Reported measurements

composition & method & value [1e-2 muB per Co atom] \\
\hline
W (Im-3m, powder, 4 K): Net magnetisation per Co atom at 4 K in fields up to 3 T, in bcc W supersaturated with a nominal 20 at.% Co; not ferromagnetic (the authors infer a spin glass), so this is not the size of the local moment & experiment & 6.79 \\